Reported measurements

compound & method & unit cell \\
\hline
UAl3 (Pm-3m) & experiment & a = 4.254 Å \\
SrGaBO4 (Pccn) & experiment & a = 8.919 Å, b = 15.315 Å, c = 5.813 Å, 14.18 Å³ per atom \\
SrHI (P4/nmm, powder) & experiment & a = 4.323 Å \\
C7H6N4S (P-1, 100 K) & experiment & 11.13 Å³ per atom \\
La0.5Bi0.5Mn0.5Fe0.5O3.09 (Pnma, ceramic, orthorhombic perovskite, Pnma setting) & experiment & a = 5.534 Å, b = 7.817 Å, c = 5.556 Å \\
C (P63/mmc) & experiment & a = 2.464 Å, c = 6.711 Å, 8.82 Å³ per atom \\
Er4Si2S3O7 (I41/amd) & experiment & a = 11.617 Å, c = 13.486 Å, 14.22 Å³ per atom \\
Ba2As2Se5 (P21, monoclinic Ba2As2Se5 type, 293 K) & experiment & a = 9.476 Å, b = 12.36 Å, c = 10.042 Å \\
C5H9 (P21/c, 150 K) & experiment & 8.67 Å³ per atom \\
Lu2SnC (P63/mmc) & experiment & a = 3.514 Å, c = 15.159 Å \\
Hf2ON2 (Ia-3, powder, 298 K) & experiment & a = 10.069 Å \\
H7C5SN3 (P21/c, 153 K) & experiment & 10.14 Å³ per atom \\
Sr2IrO4 (I41/acd, tetragonal layered perovskite, 13 K) & experiment & a = 5.485 Å, c = 25.804 Å \\
ZnCu2GeTe4 (I-42m, powder) & experiment & c = 11.92 Å \\
Pb2VOF6 (C2/c, 100 K) & experiment & a = 5.668 Å, b = 15.793 Å, c = 12.999 Å \\
Sn3P2O8 (P21/c) & experiment & 16.85 Å³ per atom \\
Ba3ZrRu2O9 (P63/mmc) & experiment & a = 5.783 Å, c = 14.251 Å, 13.76 Å³ per atom \\
Y2CuGe6 (Amm2, polycrystal) & experiment & a = 4.107 Å, b = 3.995 Å, c = 20.937 Å \\
NaTaN2 (R-3m, powder, 293 K) & experiment & a = 3.13 Å, c = 17.013 Å \\
ThAsSe (P4/nmm, 295 K) & experiment & a = 4.084 Å, c = 8.578 Å \\
Cu0.95Co0.05MnSb (F-43m, half-Heusler C1b, 300 K) & experiment & a = 6.096 Å \\
EuRhGe3 (I4mm) & experiment & a = 4.413 Å, c = 10.091 Å \\
CsZrCuSe3 (Cmcm, 153 K) & experiment & c = 10.215 Å \\
Sm3Ni6Ga2 (Im-3m) & experiment & a = 8.978 Å \\